Laboratory data

## PbClF (P4/nmm): Migration enthalpy (hopping barrier, not a formation energy) assigned to the F vacancy jumping within the fluoride layer, perpendicular to c, in PbFCl with a trace of Bi
Measured results
value: 0.53 eV

## GaN (P63mc, film): Photon energy of the emission band from excitons bound to the isoelectronic hole trap formed by dilute P on the N site of GaN (an impurity emission below the band gap, not the gap itself)
Measured results
value: 2.914 eV

## Se (P3121): Centre photon energy of the lower of two deep (below-gap) luminescence bands from the As defect in trigonal Se doped with 1-150 ppm As; undoped crystals instead show a broad defect band near 0.72 eV
Measured results
value: 0.35 eV

## ZnTe (F-43m, film, 2 K): Hydrostatic deformation potential a of the direct gap of ZnTe, from biaxially strained (001) layers: shift of the mean of the heavy- and light-hole gaps per unit relative volume change (2 e_par + e_perp). Tensile strain is positive, so the negative value means that tension narrows the gap
Measured results
value: -5.5 eV

## V2O5 (Pmmn, nanostructure): Photon energy of the photoluminescence peak assigned to oxygen-vacancy gap states in oxygen-deficient V2O5, against band-edge emission at 2.2 eV in the same sample; vacancy site not resolved
Measured results
value: 1.8 eV

## TiSi2 (Cmcm, film): Apparent activation energy for forming C54 TiSi2 from the C49 phase in a film with no Nb, the reference for Nb doping, which lowers it to 2.5 eV at 8 at.% Nb in the Ti (a kinetic barrier, not a transition enthalpy)
Measured results
value: 3.8 eV

## SnSe (Pnma): Apparent formation energy of the Sn vacancy in SnSe (positive = costs energy): activation energy of the rise in measured Hall hole concentration from 600 to 800 K, which the authors attribute to thermal creation of Sn vacancies by comparison with calculation
Measured results
value: 0.67 eV

## Ga2O3 (C2/m, film, 305 K): Franck-Condon (lattice relaxation) energy released after an electron is optically excited from the nitrogen acceptor at Ec-2.9 eV to the conduction band in beta-Ga2O3 (positive = vertical transition lies above the equilibrium one), for dilute N of 2e16 and 5e16 cm-3. The authors assign the level to N on oxygen site III
Measured results
value: 1.4 eV